Values from experiment

Measurements on Cs2UO2Cl4 (C2/m) yield a highest zone-centre phonon of 922 cm⁻¹.
By experiment, one obtains for LiYF4 (I41/a) a highest zone-centre phonon of 447 cm⁻¹.
By experiment, one obtains for MnAl2O4 (Fd-3m) a highest zone-centre phonon of 775 cm⁻¹.
Measurements on P (Cmce, film, orthorhombic black phosphorus (A17)) yield a highest zone-centre phonon of 470 cm⁻¹.
Measurements on NiO (Fm-3m, film, rocksalt, antiferromagnetic, 15 K) yield a highest zone-centre phonon of 404.5 cm⁻¹.
Measurements on Ba2CdWO6 (Fm-3m, powder) yield a highest zone-centre phonon of 845 cm⁻¹.
By experiment, one obtains for Si3N4 (P31c, powder) a highest zone-centre phonon of 1034 cm⁻¹.
By experiment, one obtains for BeSe (F-43m, film) a highest zone-centre phonon of 501 cm⁻¹.
By experiment, one obtains for S (Pnnm, 193 K) a highest zone-centre phonon of 475 cm⁻¹.
By experiment, one obtains for TaInO4 (P2/c, powder) a highest zone-centre phonon of 829 cm⁻¹.
Measurements on NaBH4 (Fm-3m, powder, rock salt type, face-centred cubic) yield a highest zone-centre phonon of 2325 cm⁻¹.
Measurements on Cs2O2 (Immm, powder) yield a highest zone-centre phonon of 742.5 cm⁻¹.